By experiment, one obtains for Co (Fm-3m, 298 K) an elastic constant C11 of 225 GPa.
By experiment, one obtains for Zr (P63/mmc, 300 K) an elastic constant C11 of 143.5 GPa.
By experiment, one obtains for MgZn2 (P63/mmc) an elastic constant C11 of 107.3 GPa.
By experiment, one obtains for RbCl (Fm-3m, 295 K) an elastic constant C11 of 36.4 GPa.